| Material | Gap (eV) |
|---|---|
| NbPbS3 | 0 |
| KSnAsS5 | 2.11 |
| Na2Zn2S3 | 3.6 |
| SrCdSnS4 | 2.05 |
| K2Hg3Ge2S8 | 2.7 |
| Li6PS5Cl | 3.88 |
| CdDy2S4 | 2.5 |
| iron arsenic sulfide (FeAsS) | 0.78 |
| Na6Pb3(PS4)4 | 2.7 |
| BaPS3 | 4.3 |